For KNb3O8, the band gap is around 3.7 eV. Sb4Br2O5 exhibits a band gap of about 3.4 eV. With a band gap of around 3.93 eV, ScCuCa0.05O2 is a wide-gap material. The conduction band of NdInO3 lies around 4.13 eV above its valence band. Ba2ScTaO6 has a wider band gap (4.66 eV) than K2SrTa2O7 (3.8 eV). Zn0.95Mg0.05O's band gap is about 3.26 eV. The band gap is 4.88 eV in Li2Cd3(SeO3)4, against 3.16 eV in Ti0.997V0.003O2. KSrCO3F ($E_g$ = 6.36 eV) is an insulator.